| Crystal | Eg (eV) |
|---|---|
| Li2B4O7 | 10.1 |
| Pb2NbO2(SeO3)2Cl | 3.67 |
| YbNbO4 | 4.9 |
| DyCrO3 | 3.28 |